$E_g$(Li2EuGeS4) = 2.54 eV.

Li2Mg2Ge2S6 is a wide-gap material with a band gap of about 3.18 eV.

For TlInGe2Se6, the band gap is about 2.38 eV.

How wide is the band gap in ZnGeGaN3? It's approximately 3.03 eV.

With a band gap of 1.7 eV, Gd2SnSe5 is a semiconductor.

Gadolinium titanate (Gd2Ti2O7) is a wide-gap material. Its band gap is about 3.5 eV.